How wide is the forbidden gap in KCu₃S₂? It's about 1.46 eV.

SnS1.4Se0.6 and HfS1.36Se0.64 have forbidden gaps of 1.65 and 1.66 eV, respectively.

The forbidden gap of La₃AsS₅Br₂ is approximately 2.83 eV.

CuY₃GeS₇ possesses a forbidden gap of about 2.12 eV.

For NbMo₆S₈, the forbidden gap is zero.

TaS₃ is a narrow-gap material with a forbidden gap of 0.14 eV.

CsTaGeS₅ is characterized by a forbidden gap of about 1.99 eV.

What is the forbidden gap of BiCuOS0.5Se0.5? It is about 0.89 eV.

OsS₂ is a semiconductor with a forbidden gap of 2.0 eV.